The energy gap of KTaO3 (perovskite) is around 3.57 eV.

How wide is the energy gap in LaOCuS? It's 3.1 eV.

Pb5(VO4)3Cl's energy gap is 2.99 eV.

Ba3In2Cu2Se2O5 has a 1.32 eV energy gap.